Cs2NaY0.997Ce0.003Br6
Bandgap: 6.16 eV

YHg3
Bandgap: 0 eV

YH3
Bandgap: 2.45 eV

YFe2Ge2
Bandgap: 0 eV

YbC6
Bandgap: 0 eV

YbTe
Bandgap: 1.8 eV